The band gap in LaTa₃O₉ amounts to 3.87 eV.

It takes 5.1 eV to lift an electron across the band gap of YTaO₄.

Ti₇₅Ta₂₅ has no band gap: it is a metal.

BTa₂ is metallic, so its band gap is 0 eV.